The accepted value for the bandgap of CdEr2S4 is approximately 1.8 eV.

Take the bandgap of SrZnGeS4 to be 3.63 eV.

It takes around 4.48 eV to lift an electron across the bandgap of Lu2SO2.

Going from InCuSnS4 to SnS1.62Se0.38, the bandgap rises from 1.52 eV to 1.79 eV.

It takes around 2.12 eV to lift an electron across the bandgap of CsZnAgS2.

Eg(Sr2SiS4) = 4.35 eV.

It takes around 1.09 eV to lift an electron across the bandgap of EuZrS3.

Eg(Cu2BaSnSeS3) = 1.8 eV.

Take the bandgap of Bi2Te1.5S1.5 to be about 0.2 eV.